BaZn2As2 exhibits a band gap of about 0.23 eV. Cu2BaGeS4 is a semiconductor. Its band gap is approximately 2.49 eV. Barium molybdate(VI) is a wide-gap material with a band gap of about 4.43 eV. The band gap is 3.6 eV in barium calcium tungstate, against 1.94 eV in BaHf0.54Zr0.46S3. Take the band gap of BaZr0.92Fe0.08O3 to be around 3.2 eV. The accepted value for the band gap of Ba2YInSe5 is about 2.31 eV. Barium nickel tungstate (Ba2NiWO6) has a wider band gap (3.2 eV) than Ba2ThCu2S5 (1.86 eV). For Ba3In2O6, E_g = 2.8 eV.